| Compound | Band gap (eV) |
|---|---|
| calcium ruthenium trioxide (CaRuO3) | 0 |
| calcium pyrophosphate (Ca2P2O7) | 8.3 |